| Compound | $E_g$ (eV) |
|---|---|
| CuAlBr2Cl2 | 4.39 |
| BaAl2S4 | 4.1 |
| LiSrAlF6 | 10.4 |
| YAl3(BO3)4 | 7.5 |